How wide is the band gap in AgMnO₂? It's around 1.43 eV. For MgSiO₃, the band gap is approximately 8.8 eV. For K₃Ta₃Si₂O₁₃, the band gap is 4.1 eV. V₂O₃ is a semiconductor whose band gap is approximately 0.6 eV. The accepted value for the band gap of LaNb₃O₉ is approximately 3.22 eV. What is the band gap of MgTa₂O₆? It is 4.28 eV.